Table 8. Gap of some solids
Material	Eg (eV)
Rb1.56Ni0.78Ti7.22O16	2.45
Li₂La₂Ti₃O₁₀	3.64